Another example is Zn0.07Ga0.93N0.93O0.07, with a band gap of 2.89 eV. RbBe2BO3F2 is an insulator whose band gap is 8.18 eV. The band gap is 5.47 eV in Li2MgGeO4, against 4.1 eV in LiNb0.75Ta0.25O3. LaFePO is a metal (Eg = 0 eV). Consider InBO3, which has a band gap of 5.3 eV. K0.5Bi0.5TiO3 (Eg = 3.01 eV) is a wide-gap material. Another example is CuWO4, with a band gap of 2.3 eV. Take the band gap of Li2W2O7 to be 4.03 eV. The conduction band of Ba2WO5 lies 3.9 eV above its valence band.